In0.821Ga0.179As
Bandgap: 0.54 eV

In0.7Ga0.3As
Bandgap: 0.58 eV

TlInS₂
Bandgap: 2.2 eV

In₄Te₃
Bandgap: 0.48 eV